| Crystal | Band gap (eV) |
|---|---|
| Ca₂Os₂O₇ | 0.24 |
| BaO₃Os | 0 |
| LuOs₃B₂ | 0 |
| BaOs₄Sb₁₂ | 0 |
| Sc₆OsTe₂ | 0 |
| PrOs₄Sb₁₂ | 0 |